Values from experiment

CaMg2Sb2 (P-3m1, CaAl2Si2 type, trigonal) | experimental | unit cell a = 4.66 Å, c = 7.58 Å
K2ScSi4O10F (I4/m) | experimental | unit cell a = 11.21 Å, c = 8.17 Å, 14.2 Å³ per atom
TiCo2Ge (Fm-3m, film, 50 nm) | experimental | unit cell a = 5.81 Å
HoZnSi (P6/mmm) | experimental | unit cell c = 3.94 Å
C24H15ClO12S8 (P-1, 298 K) | experimental | unit cell a = 7.28 Å, b = 9.86 Å, c = 10.87 Å
SiH13C4SNO2 (P21, 150 K) | experimental | unit cell 9.9 Å³ per atom
H6C5O3 (P21/c, 100 K) | experimental | unit cell 9.5 Å³ per atom
EuGa2 (Imma, powder, 293 K) | experimental | unit cell a = 4.65 Å, b = 7.63 Å, c = 7.64 Å
Na3VS3O (Cmc21) | experimental | unit cell a = 9.67 Å, b = 11.91 Å, c = 5.88 Å, 21.2 Å³ per atom
C2N4O4S3 (C2/c, 293 K) | experimental | unit cell c = 8.61 Å
MnHCO3 (P21/c, 120 K) | experimental | unit cell 10.4 Å³ per atom
YbP2H4NO7 (P21/c, 120 K) | experimental | unit cell 11.5 Å³ per atom